Table 7. Band gap of some solids
Material	$E_g$ (eV)
Be0.6Zn0.4O	5.01
Si2Al4O4N4	5.0
Pr2O3	3.8
NaNbO3	3.4
Sr3GeOSe4	3.52
KZn2BO3Cl2	6.39
LiLaMgWO6	3.7
MnO2 (β)	0.26
SrSn(PO4)2	3.76
Rb1.56Ni0.78Ti7.22O16	2.45